CaAs₃ ($E_g$ = 0.17 eV) is a narrow-gap material. CaGe₃ is a metal, with no bandgap. CaSnN₂ is known to have a bandgap of approximately 2.3 eV. For calcium metastannate, $E_g$ = 4.4 eV. Ba0.928Ca0.072Si2 is characterized by a bandgap of 1.17 eV. The bandgap of CaPd₂Bi₂ is 0 eV, as it is metallic.